Band gap
- CuAlS2: 3.5 eV
- CuFeO2: 1.5 eV
- Cu0.59Ga0.575Ge0.42S2: 2.41 eV
- Cu1.95Zn1.1Sn0.96Se4: 1.01 eV
- BaCu2S2: 2.3 eV
- Ba3In2O5Cu2S1.5Se0.5: 1.65 eV
- CuPb13Sb7S24: 1.44 eV
- CuAlCl4: 4.39 eV
- LaCu6: 0 eV
- LaNi4Cu: 0 eV